GdMnO3 is known to have a bandgap of 1.2 eV. Another example is Gd2MoO6, with a bandgap of about 3.28 eV. Gd2SO2 and Gd2O3 have bandgaps of 4.6 and 5.3 eV, respectively.